With a band gap of 2.38 eV, TlInGe₂Se₆ is a semiconductor. CsCdSmSe₃ has a 2.47 eV band gap. Going from CuIn₃Se₅ to Ba₂AsSbSe₅, the band gap rises from 1.21 eV to 1.43 eV.